Experimental results

## Zn0.05Cd0.95S (P63mc, Schottky-diode photocurrent threshold, 295 K)
Measured results
band gap: 2.48 eV

## Cu6PS5Br (F-43m, powder, UV-vis-NIR diffuse reflectance)
Measured results
band gap: 2.2 eV

## Bi(SbTe2)3 (R-3m, FTIR absorption edge)
Measured results
band gap: 0.17 eV

## GeS0.65Se0.35 (Pnma, diffuse reflectance)
Measured results
band gap: 1.44 eV

## Ag5IO6 (R-3c, optical)
Measured results
band gap: 1.4 eV

## CaTiO3 (Pnma, powder, orthorhombic perovskite, UV-vis diffuse reflectance, 300 K)
Measured results
band gap: 3.62 eV

## Y0.995Ce0.005PO4 (I41/amd, onset of the slow component in time-resolved VUV luminescence excitation, 7 K)
Measured results
band gap: 8.6 eV

## Eu3Ag2Ge2Se8 (I-43d, powder, diffuse reflectance, 300 K)
Measured results
band gap: 2.0 eV

## Zn0.95Cr0.05O (P63mc, nanostructure, diffuse reflectance)
Measured results
band gap: 3.29 eV

## NiO (R-3m, film, optical transmittance)
Measured results
band gap: 3.75 eV

## Ga0.71In0.29As0.76Sb0.24 (F-43m, 300 K)
Measured results
band gap: 0.74 eV

## CdSiO3 (P21/c, powder, synchrotron UV-VUV luminescence excitation edge (derivative), 10 K)
Measured results
band gap: 5.1 eV

## GeTe (R3m, distorted rock salt)
Measured results
band gap: 0.6 eV

## Cu2.07Zn1.06Ge0.86Si0.10Se4 (I-4, diffuse reflectance)
Measured results
band gap: 1.36 eV

## Ba0.99Sn0.01Nb2O6 (P21/c, doped, monoclinic, UV-Vis diffuse absorption)
Measured results
band gap: 3.45 eV

## SnS1.66Se0.34 (P-3m1, CdI2-type hexagonal, UV-vis-NIR absorption)
Measured results
band gap: 1.92 eV

## Fe2B2O5 (P-1, absorption edge from diffuse reflectance)
Measured results
band gap: 3.6 eV

## BiSbYO4Cl (P4/mmm, diffuse reflectance)
Measured results
band gap: 2.35 eV

## CaLa4Ti4O15 (P-3c1, powder, diffuse reflectance onset)
Measured results
band gap: 3.79 eV

## Zn0.905In0.095S (P63mc, film, optical transmittance and reflectance)
Measured results
band gap: 3.4 eV

## Ag2BiI5 (R-3m, UV-vis absorption)
Measured results
band gap: 1.82 eV

## Ba2ScSbO6 (Fm-3m, powder, diffuse reflectance)
Measured results
band gap: 4.2 eV

## Cu2ZnGeS4 (I-4, spectroscopic ellipsometry at room temperature)
Measured results
band gap: 2.25 eV

## LaCoO3 (R-3c, rhombohedral distorted perovskite)
Measured results
band gap: 0.6 eV

## Ag2Nb4O11 (R3c)
Measured results
band gap: 3.1 eV

## CdP2 (P43212, 300 K)
Measured results
band gap: 2.06 eV

## CuIn0.909Ga0.091Se2 (I-42d, nanostructure, room-temperature optical absorption)
Measured results
band gap: 1.18 eV

## CeClO (P4/nmm, optical)
Measured results
band gap: 3.05 eV

## Zn2GeO4 (R-3, powder, diffuse reflectance)
Measured results
band gap: 4.4 eV

## Sr2ZnSn2S6O (P-421m)
Measured results
band gap: 3.52 eV

## Mg0.36Zn0.64O (P63mc, wurtzite with trace MgO impurity, optical transmittance, 300 K)
Measured results
band gap: 4.15 eV

## Gd1.96Er0.04O3 (Ia-3, nanostructure, diffuse reflectance)
Measured results
band gap: 5.13 eV